Consider ZnSnP₁₄, which has a forbidden gap of approximately 1.6 eV.

E_g(Tl₂SnSe₃) = 1.3 eV.

KInSn₂S₆ is a semiconductor with a forbidden gap of around 2.17 eV.

For PtSn₄, the forbidden gap is zero.